compound, source, unit cell
"SrTi0.25Fe0.375Ta0.375O3 (Pnma, cation-disordered orthorhombic perovskite (Pbnm), Pbnm setting)", lab-measured, "a = 5.609 Å, b = 5.588 Å, c = 7.899 Å"
Cu8.996Pd1.04Sn2.964 (P63/m), lab-measured, "a = 7.377 Å, c = 7.947 Å"